The band gap of Cu2WS4 is 2.1 eV. $E_g$(CuIn5Se8) = 1.32 eV. The band gap in Cu3PS3Se amounts to 2.06 eV. For K2Cu2GeS4, the band gap is 2.3 eV. Rb2Gd4Cu4S9 is characterized by a band gap of around 1.94 eV. Consider Cu2.09Zn1.06Ge0.95Se4, which has a band gap of approximately 1.31 eV.